| Compound | Band gap (eV) |
|---|---|
| TbTaO4 | 4.0 |
| OV3Zr3 | 0 |
| Sr3Al2O6 | 6.3 |
| Na2W4O13 | 3.1 |